Reported measurements

compound & method & unit cell \\
\hline
Gd2Br3N (P-1) & experiment & a = 8.266 Å, b = 8.288 Å, c = 10.255 Å \\
K3SbSe4 (R3c) & experiment & a = 11.375 Å, c = 13.596 Å, 31.74 Å³ per atom \\
CrTe0.9Sb0.1 (P63/mmc) & experiment & a = 3.988 Å, c = 6.14 Å \\
Na5AgGe2S7 (C2/c, 296 K) & experiment & 22.52 Å³ per atom \\
Ti3Sn (P63/mmc, hexagonal D0_19) & experiment & a = 5.916 Å, c = 4.764 Å \\
SiO2 (P3221) & experiment & a = 4.912 Å, c = 5.404 Å, 12.54 Å³ per atom \\
Cu3Mo2O9 (Pnma, powder, orthorhombic (average structure), Pnma setting, 12 K) & experiment & a = 7.629 Å, b = 6.876 Å, c = 14.573 Å \\
C12H14NO2 (C2/c, 173 K) & experiment & 9.47 Å³ per atom \\
HoMg (Pm-3m) & experiment & a = 3.77 Å, 26.79 Å³ per atom \\
H3CN2O (C2/c, 295 K) & experiment & 8.73 Å³ per atom \\
Pb1.8Bi0.2Pd (I4/mcm) & experiment & a = 6.869 Å, c = 5.848 Å \\
MoB2 (R-3m, powder, 300 K) & experiment & a = 3.008 Å, c = 20.886 Å \\
ZrCu (P21/m, powder) & experiment & a = 3.282 Å, b = 4.148 Å, c = 5.249 Å \\
CrO2 (P42/mnm) & experiment & a = 4.419 Å, c = 2.915 Å \\
ReWB (Pca21, ceramic, orthorhombic Pca2_1) & experiment & a = 5.519 Å, b = 5.506 Å \\
SnPd2 (Pnma) & experiment & c = 8.11 Å \\